For Pb0.4Ca0.3Sr0.3MoO4, $E_g$ = 3.4 eV. What is the band gap of Ca5In2Sb6? It is 0.64 eV.